Some typical values of the band-gap energy are 4.12 eV for Li₄MgGe₂S₇, 3.26 eV for Li₂CdSnS₄, 1.06 eV for LiAsSe₂, 1.28 eV for Li₂MnSn₃S₈, 4.0 eV for Li₂SnTeO₆ and 3.72 eV for Li0.9Zn0.1Ge1.9Ga0.1N3.